| compound | magnetic anisotropy constant [MJ/m³], experimental |
|---|---|
| Fe3Sn (P63/mmc, at 2 K, by magnetometry, on a single crystal) | -1.23 |
| FePd (P4/mmm) | 1.8 |